Going from ZnGa2Se4 to GaF3, the forbidden gap rises from 2.2 eV to 9.8 eV.

Ga2SeTe2 is known to have a forbidden gap of 1.27 eV.

GaN is a wide-gap material. Its forbidden gap is about 3.4 eV.

KGaGeSe4 (E_g = 2.32 eV) is a semiconductor.

La4FeSb2S10 is a semiconductor whose forbidden gap is 1.0 eV.